Experimental results

TiO2 (P42/mnm, film, 300 K): Magnetic moment per Fe atom in rutile with 5% of Ti replaced by Fe, as prepared in air, at 300 K and 2000 Oe by measurement -> value 0.09 muB per Fe
Tl(FeSe)2 (I4/mmm): Net saturation moment per Fe atom (from bulk magnetisation; not the local moment) in TlCu1.55Fe0.45Se2, where Cu replaces 77.5% of the Fe by measurement -> value 0.66 muB per Fe
Fe3GeTe2 (P63/mmc, 2 K): Spin moment per Fe atom (site average, the value itself and not a change) in Fe3-δGeTe2 with δ = 0.22 Fe vacancies per formula unit, at 2 K and 6 T by measurement -> value 0.97 muB per Fe
SrTiO3 (Pm-3m, film): Net room-temperature saturation moment per Fe atom (not the local moment) in oxygen-deficient SrTiO3 with 35% of Ti replaced by Fe, about 0.19 oxygen vacancies per formula unit; polycrystalline film grown at the lowest pressure by measurement -> value 0.81 muB per Fe
Tl(FeSe)2 (I4/mmm): Net saturation moment per Fe atom (from bulk magnetisation; not the local moment) in TlCu1.84Fe0.16Se2, where Cu replaces 92% of the Fe by measurement -> value 1.5 muB per Fe
Fe3GeTe2 (P63/mmc, 2 K): Spin moment per Fe atom (site average, the value itself and not a change) in Fe3-δGeTe2 with δ = 0.16 Fe vacancies per formula unit, at 2 K and 6 T by measurement -> value 1.26 muB per Fe